The conduction band of Rb2SnBr3Cl3 lies about 3.14 eV above its valence band. What is the band gap of Mg2SnS4? It is 2.05 eV. In3Sn has no band gap: it is a metal. UPdSn is metallic, so its band gap is 0 eV. Bi2Sn2O7 has a 2.75 eV band gap. The band gap of UPd2Sn is 0 eV, as it is metallic.